As measured, Cr2NiO4 (I41/amd) is found to have a unit cell of a = 5.76 Å, c = 8.5 Å, 10.1 Å³ per atom.
TlMnCl3 (Pm-3m, powder) was studied experimentally, and its unit cell equals a = 5.03 Å.
Sr3Co1.03Ir0.97O6 (R-3c) was studied experimentally, and its unit cell equals a = 9.62 Å, c = 11.15 Å.
As measured, Ba2PdO2F2 (I4/mmm) is found to have a unit cell of a = 4.14 Å, c = 14.05 Å, 17.2 Å³ per atom.
As measured, EuZn2Sb2 (P-3m1, trigonal CaAl2Si2 type, 173 K) is found to have a unit cell of a = 4.49 Å, c = 7.59 Å.
YbPd3 (Pm-3m) was studied experimentally, and its unit cell equals a = 4.04 Å, 16.4 Å³ per atom.
Ag3F8 (P21/c) was studied experimentally, and its unit cell equals 13.7 Å³ per atom.
Eu21Cd4Bi18 (C2/m, 120 K) was studied experimentally, and its unit cell equals 33.4 Å³ per atom.
N2H14CuC6O5 (C2/c, 193 K) was studied experimentally, and its unit cell equals 8.6 Å³ per atom.
NaC5O7N3H6 (P21/m, 295 K) was studied experimentally, and its unit cell equals 10.5 Å³ per atom.
KNbO3 (Pm, nanostructure, 298 K) was studied experimentally, and its unit cell equals c = 4.02 Å.
C3H7ON9 (P21/c, 298 K) was studied experimentally, and its unit cell equals 9.9 Å³ per atom.